For CrSbS3, E_g = 0.9 eV. The energy gap in Li2ZnGeS4 amounts to 4.07 eV. E_g(Pb2P2S6) = 2.57 eV. The valence and conduction bands of RuSb2 are separated by approximately 0.3 eV.